The band gap is 2.39 eV for La₂CrO₆ and 0 eV for LaCoAsO.